Lanthanum diiodide is a metallic conductor, and has no band gap. Lanthanum tantalum oxynitride (LaTaON₂) is known to have a band gap of 2.0 eV. Lanthanum digermanide is a metallic conductor, and has no band gap. Consider LaPdBi, which has a band gap of about 0.05 eV. LaFe0.5Mo0.5O3 (Eg = 2.03 eV) is a semiconductor. La₅Ti₂CuS₅O₇ is a semiconductor whose band gap is approximately 1.9 eV. LaRu₂As₂ is metallic, so its band gap is 0 eV. LaPt₃P is a metallic conductor, and has no band gap. Lanthanum platinum borocarbide has a band gap of 0 eV. It is a metal. What is the band gap of LaFe₂As₂? It has none, as it is a metal.